TaTe₂ has no bandgap: it is a metal. The bandgap in Bi₂Te₂S amounts to around 0.22 eV. Bi0.6Sb1.4Te3 (E_g = 0.18 eV) is a narrow-gap material. Going from Hg0.8Cd0.2Te to ZrGeTe₄, the bandgap rises from 0.17 eV to 0.5 eV. PdSbTe is a metal, with no bandgap. CdSe0.4Te0.6 exhibits a bandgap of around 1.4 eV. What is the bandgap of Cd0.2995Hg0.7005Te? It is approximately 0.23 eV. It takes approximately 1.2 eV to lift an electron across the bandgap of NaScTe₂. For Ga2Se0.6Te2.4, E_g = 1.2 eV.